## SnO2 (P42/mnm): Linear compressibility along a at zero pressure, -(1/a) da/dP (positive: a shrinks under hydrostatic pressure)
Experimental results
value: 1.86 1e-4 1/kbar